Values from experiment

Lu (P63/mmc) | experimental | unit cell c = 5.551 Å
Rb2U3MnO11 (R-3c, 296 K) | experimental | unit cell a = 6.841 Å, c = 37.552 Å, 14.92 Å³ per atom
MgP2H14C4N2O10 (P21, 293 K) | experimental | unit cell 8.85 Å³ per atom
Rb3BAs2 (C2/c) | experimental | unit cell a = 9.772 Å, b = 9.443 Å, c = 9.649 Å
Ga0.61Ni0.46Co0.93 (Pm-3m, 350 K) | experimental | unit cell a = 2.87 Å
Na3Ca2TaO6 (Fddd, 298 K) | experimental | unit cell a = 6.595 Å, b = 9.493 Å, c = 19.64 Å, 12.81 Å³ per atom
KAgC2N2 (P-31c) | experimental | unit cell a = 7.384 Å, c = 17.55 Å, 23.02 Å³ per atom
ZrTe (Pnma, 293 K) | experimental | unit cell a = 7.391 Å, b = 3.772 Å, c = 6.943 Å, 24.20 Å³ per atom